Sm2O3
Band gap: 5.0 eV

NdCrO3
Band gap: 3.1 eV

Sr2GaNbO6
Band gap: 3.8 eV

CoTiO3
Band gap: 2.25 eV